The bandgap is 0 eV for AlRu, 0.9 eV for ruthenium diselenide, 0 eV for B2Ru3Th, 0 eV for HfRuP, 0 eV for ruthenium metal (Ru) and 0 eV for NbRuSi.